Re24Sc5 has no energy gap: it is a metal. Take the energy gap of Sc2S3 to be 2.8 eV. SrRu4Sb12 is a metal, with no energy gap. NaSbS2 is known to have an energy gap of 1.73 eV. RbSb possesses an energy gap of 0.88 eV. Sb2S3 is a semiconductor with an energy gap of around 1.7 eV. The energy gap of Bi0.3Sb1.7Te3 is 0.2 eV. Ga0.878In0.122As0.113Sb0.887 has an energy gap of 0.58 eV. What is the energy gap of Mg3Sb1.2Bi0.8? It is 0.24 eV. PbSbO2Br has a 2.67 eV energy gap.